{"formula": "CdSe (F-43m, nanostructure): Pressure slope dω/dP of the LO phonon (205 cm-1 at ambient pressure) in 4.5 nm zinc-blende CdSe nanocrystals, linear fit under hydrostatic pressure up to 50 kbar; positive means the frequency rises on compression", "source": "measured", "value [cm-1/kbar]": 0.43}